formula & method & saturation moment per atom [μB] \\
\hline
NdAlGe (I41md, tetragonal LaPtSi type, 1.8 K) & experiment & 0.9367 \\
Mn5Si0.9P0.1B2 (I4/mcm, 5 K) & experiment & 0.7375 \\
Tb(SiRh)2 (I4/mmm, 4.2 K) & experiment & 1.81 \\
GdCo3NiB (P6/mmm, 4.2 K) & experiment & 0.76 \\
Co2TiSn (Fm-3m) & experiment & 0.49 \\
FeRh6B3 (P63mc) & experiment & 0.36 \\
TbCo4Ga (P6/mmm, 4 K) & experiment & 0.6667 \\
GdRh3C (Pm-3m, ceramic, cubic perovskite, 2 K) & experiment & 1.368 \\